As measured, Cr2.4W0.6B4 (Immm) is found to have a unit cell of b = 13.19 Å, c = 2.98 Å.

DyH2 (Fm-3m) was studied experimentally, and its unit cell equals a = 5.2 Å.

CuH6C6N2O4 (C2/c, 20 K) was studied experimentally, and its unit cell equals 9.5 Å³ per atom.

LiSi6Ni6 (P6/mmm) was studied experimentally, and its unit cell equals a = 8.46 Å, c = 7.57 Å, 12.0 Å³ per atom.

As measured, Li2AlPt (F-43m) is found to have a unit cell of a = 6 Å, 13.5 Å³ per atom.

As measured, CaAl2Si3H6O13 (Cc, 293 K) is found to have a unit cell of 11.4 Å³ per atom.

Na5CuSO2 (P4/mmm) was studied experimentally, and its unit cell equals a = 4.55 Å, c = 8.19 Å, 18.8 Å³ per atom.

As measured, C7H9N3O2 (P-1, 100 K) is found to have a unit cell of 9.5 Å³ per atom.

As measured, NaSn2As2 (R-3m, powder, trigonal layered, SnAs bilayers, hexagonal setting) is found to have a unit cell of a = 4 Å, c = 27.59 Å.

As measured, ZnAsO5 (P-1) is found to have a unit cell of 14.9 Å³ per atom.

C6Cl2N4S2 (P21/c, 293 K) was studied experimentally, and its unit cell equals a = 3.84 Å, b = 7.43 Å.

As measured, Ag2Te (P21/c, monoclinic beta phase, P21/c setting) is found to have a unit cell of a = 8.16 Å, b = 4.47 Å, c = 8.97 Å.

As measured, BaCu2O2 (I41/amd) is found to have a unit cell of a = 5.72 Å, c = 10.06 Å, 16.5 Å³ per atom.

C11H12FIN4O3 (P1, 293 K) was studied experimentally, and its unit cell equals a = 5.26 Å, b = 7.16 Å, c = 9.01 Å.

BaFe1.974Mo0.026As2 (I4/mmm, doped, tetragonal ThCr2Si2-type, 300 K) was studied experimentally, and its unit cell equals a = 3.96 Å, c = 13.03 Å.

LaIr3Ga2 (P6/mmm, powder, hexagonal CeCo3B2-type) was studied experimentally, and its unit cell equals a = 5.58 Å, c = 3.91 Å.

BaFe2Se3 (Pnma, 5 K) was studied experimentally, and its unit cell equals a = 11.88 Å, b = 5.41 Å, c = 9.14 Å, 24.5 Å³ per atom.

As measured, Ba3Ta2S8 (P2/m) is found to have a unit cell of 25.1 Å³ per atom.

As measured, CuMn2InTe4 (F-43m) is found to have a unit cell of a = 6.26 Å.

CH2O2N6 (P-1, 293 K) was studied experimentally, and its unit cell equals 11.5 Å³ per atom.

As measured, ZnO (Fm-3m, powder) is found to have a unit cell of a = 4.28 Å.

As measured, C8H6CdClN3O3S (P21, 100 K) is found to have a unit cell of 11.5 Å³ per atom.

As measured, Zn2CuAu (Fm-3m) is found to have a unit cell of a = 6.11 Å, 14.3 Å³ per atom.

CoTa1.2Nb0.8O6 (P42/mnm) was studied experimentally, and its unit cell equals a = 4.74 Å, c = 9.16 Å.